With a forbidden gap of around 1.93 eV, Na₂MnGe₂Se₆ is a semiconductor.

Ca₃GeO possesses a forbidden gap of 0.8 eV.

LaAlGe has a forbidden gap of 0 eV. It is a metal.

Take the forbidden gap of SrGe₂O₃S₂ to be 3.73 eV.

The forbidden gap in Li₂Ga₂GeS₆ amounts to 3.51 eV.

Another example is Ge₂Sb₂Te₅, with a forbidden gap of 0.5 eV.